BaCu2Ge0.3Sn0.7Se4 is a semiconductor. Its band gap is 1.57 eV.

Neodymium stannate's band gap is 3.5 eV.

CsSnIBr2 ($E_g$ = 1.65 eV) is a semiconductor.

The band gap in tin(IV) oxide amounts to around 3.6 eV.